SmMo₆Se₈ has a band gap of 0 eV. It is a metal. Consider PbS0.5Se0.5, which has a band gap of 0.33 eV. NbSe₃ is a metal (E_g = 0 eV). Hf0.3Ti0.7Se2 is a narrow-gap material whose band gap is about 0.1 eV. KAgPSe₃ (E_g = 2.39 eV) is a semiconductor. Another example is NbAgSe₂O₇, with a band gap of about 3.12 eV. KCu₄Se₃ is a metal, with no band gap. For Gd₄O₄Se₃, the band gap is 1.46 eV. Cu2.95SbSe4 is a narrow-gap material. Its band gap is 0.29 eV. The valence and conduction bands of Cu1.92Zn0.98Ge0.18Si0.85Se4 are separated by around 1.95 eV.